B4.3C has a wider band gap (2.09 eV) than YMoB₄ (0.28 eV). TaB₂ is a metal, with no band gap. B₆P possesses a band gap of about 3.3 eV. V₃B₂ has no band gap: it is a metal. WB₂ is a metal, with no band gap.